Consider yttrium oxysulphide, which has a bandgap of around 4.7 eV.

SRO (SrRuO3) is a metallic conductor, and has no bandgap.

For ceric oxide (CeO2), the bandgap is about 3.2 eV.

Thallium sesquioxide (Tl2O3) is a semiconductor. Its bandgap is 1.4 eV.